{"formula": "AlO2 (Pnma)", "source": "measured", "unit cell": "a = 9.44 Å, b = 2.84 Å, c = 4.42 Å, 9.87 Å³ per atom"}
{"formula": "YH3O3 (P63/m)", "source": "measured", "unit cell": "a = 6.261 Å, c = 3.544 Å, 8.59 Å³ per atom"}
{"formula": "Pr2MgNi2 (P4/mbm)", "source": "measured", "unit cell": "c = 3.852 Å"}
{"formula": "Ti3Si0.75Ge0.25C2 (P63/mmc)", "source": "measured", "unit cell": "a = 3.074 Å, c = 17.748 Å"}
{"formula": "CsCdP3O9 (Pnma)", "source": "measured", "unit cell": "a = 9.53 Å, b = 7.508 Å, c = 12.684 Å, 16.21 Å³ per atom"}
{"formula": "CsO1.87 (I4/mmm, 17 K)", "source": "measured", "unit cell": "a = 4.391 Å, c = 7.216 Å"}
{"formula": "PrMg2 (Fd-3m, powder, 4 K)", "source": "measured", "unit cell": "a = 8.688 Å"}
{"formula": "Ni3As2O8 (Cmce)", "source": "measured", "unit cell": "a = 5.943 Å, b = 11.263 Å, c = 8.164 Å, 10.51 Å³ per atom"}
{"formula": "Tb(BO2)3 (C2/c, powder, 295 K)", "source": "measured", "unit cell": "b = 8.026 Å"}
{"formula": "C24H18BrN2O (P1, 113 K)", "source": "measured", "unit cell": "10.45 Å³ per atom"}
{"formula": "K2MnF6 (P63mc, powder)", "source": "measured", "unit cell": "a = 5.7 Å, c = 9.24 Å"}
{"formula": "Mg6Ni16Ge7 (Fm-3m, powder)", "source": "measured", "unit cell": "a = 11.532 Å"}
{"formula": "Ce2Si3Ni (P6/mmm)", "source": "measured", "unit cell": "c = 4.302 Å"}
{"formula": "DyIO (P4/nmm, powder)", "source": "measured", "unit cell": "a = 3.933 Å, c = 9.148 Å"}
{"formula": "V3Pb (Pm-3n)", "source": "measured", "unit cell": "a = 4.937 Å, 15.04 Å³ per atom"}
{"formula": "PuMn2 (Fd-3m)", "source": "measured", "unit cell": "a = 7.292 Å"}
{"formula": "Pd3Sn (Pm-3m, powder, 296 K)", "source": "measured", "unit cell": "a = 3.978 Å"}
{"formula": "Y3Ni2In4 (P-6, powder)", "source": "measured", "unit cell": "a = 7.699 Å, c = 3.766 Å"}
{"formula": "NaMgBi (P4/nmm, 298 K)", "source": "measured", "unit cell": "a = 4.712 Å"}
{"formula": "TeVO4 (P21/c, beta, monoclinic zigzag chain, P21/c setting)", "source": "measured", "unit cell": "a = 4.379 Å, b = 13.502 Å, c = 5.446 Å"}
{"formula": "YbNiSi3 (Cmmm, powder)", "source": "measured", "unit cell": "a = 3.892 Å, b = 20.857 Å, c = 3.9 Å"}
{"formula": "ZrNiSn (F-43m)", "source": "measured", "unit cell": "a = 6.099 Å"}
{"formula": "Fe3Mo3C (Fd-3m, powder)", "source": "measured", "unit cell": "a = 11.114 Å"}
{"formula": "Sb2Te2.4Se0.6 (R-3m, rhombohedral tetradymite, hexagonal setting, 300 K)", "source": "measured", "unit cell": "a = 4.21 Å, c = 30.128 Å"}
{"formula": "WP2 (Cmc21, beta, orthorhombic, Cmc21 setting)", "source": "measured", "unit cell": "a = 3.165 Å, c = 4.973 Å"}
{"formula": "Na2ZnH4(SeO5)2 (P-1)", "source": "measured", "unit cell": "a = 5.93 Å, b = 7.178 Å, c = 5.571 Å"}
{"formula": "C3H3Br (P-1, 226 K)", "source": "measured", "unit cell": "12.10 Å³ per atom"}
{"formula": "NdPt2 (Fd-3m)", "source": "measured", "unit cell": "a = 7.694 Å, 18.98 Å³ per atom"}
{"formula": "C8H9IO2 (Cmc21, 296 K)", "source": "measured", "unit cell": "a = 12.577 Å, b = 8.679 Å, c = 8.434 Å, 11.51 Å³ per atom"}
{"formula": "NiC4N8H12 (P-1, 293 K)", "source": "measured", "unit cell": "9.55 Å³ per atom"}
{"formula": "SrTi0.999Nb0.001O3 (Pm-3m, 297 K)", "source": "measured", "unit cell": "a = 3.905 Å"}
{"formula": "Mg5H10C4O18 (P21/c)", "source": "measured", "unit cell": "9.33 Å³ per atom"}